Bandgap
- Ag₂BaSiSe₄: 1.83 eV
- CsHgGdSe₃: 2.54 eV
- SnS1.6Se0.4: 1.9 eV
- silver(I) selenite: 3.72 eV